Some typical values of the bandgap are 2.2 eV for Cu3LiSn2O6, 1.42 eV for Ag2BaSnSe4, 0 eV for CeSn3, 1.55 eV for Cu2BaSnSe3S, 1.93 eV for Li2HgSnSe4 and 0.4 eV for ZnSnSb2.